Band-gap energy
- In₄Se₃: 0.65 eV
- Ce₄Se₃O₄: 1.69 eV
- Ga0.2In1.8Se3: 1.98 eV
- K₂ZnSn₂Se₆: 1.71 eV
- SnSe: 0.9 eV
- LiAlSe₂: 3.6 eV
- FeSe₂: 0.9 eV
- BiSeBr: 1.5 eV
- Tl₄PbSe₃: 0.34 eV
- Ta₂PdSe₆: 0 eV